Reported measurements

Experiment gives K2IrBr6 (Fm-3m, powder, 200 K) a unit cell of a = 10.267 Å.

Experiment gives Pr2NiO4 (P42/ncm) a unit cell of a = 5.49 Å, c = 12.17 Å, 13.10 Å³ per atom.

Experiments find that Cs2CoF6 (Fm-3m) has a unit cell of a = 8.914 Å, 19.68 Å³ per atom.

Experiment gives CoPt3 (Fm-3m) a unit cell of a = 3.86 Å.

Experiment gives TbZn2 (Imma) a unit cell of a = 4.481 Å, b = 7.122 Å, c = 7.576 Å, 20.15 Å³ per atom.

Experiments find that YAlO3 (P63/mmc) has a unit cell of a = 3.68 Å, c = 10.52 Å, 12.34 Å³ per atom.

Experiment gives NaLi3SiO4 (I41/a, 293 K) a unit cell of a = 10.784 Å, c = 12.633 Å, 10.20 Å³ per atom.

Experiments find that K4Nb8SiP4O34 (P-4m2) has a unit cell of a = 10.605 Å, c = 6.41 Å, 14.14 Å³ per atom.